Band gap
- V3Sn: 0 eV
- SnS1.4Se0.6: 1.65 eV
- SnWO4 (α): 1.7 eV
- La3Sn5: 0 eV
- Cs2Ag2SnS4: 2.72 eV
- Sn4As3: 0 eV
- Sr2SnS5: 2.38 eV
- Mn3SnC: 0 eV
- Cs2CdSn3Se8: 2.16 eV
- Cu2.05Mn0.98Sn0.99Se4: 1.21 eV